Tc is metallic, so its band gap is 0 eV. Mo0.5Tc0.5 is a metal, with no band gap. ScTc₂ has a band gap of 0 eV. It is a metal. Tc₃W₂ is a metallic conductor, and has no band gap. The band gap of TbTaO₄ is about 4.0 eV. The band gap of SrTb₂S₄ is 2.88 eV. Consider KTbSe₄, which has a band gap of 1.65 eV. Tb₂Al₃Si₂ has a band gap of 0 eV. It is a metal. Tb₄O₄Se₃ has a band gap of around 1.38 eV. Mo₆S₈Tb is a metal (E_g = 0 eV).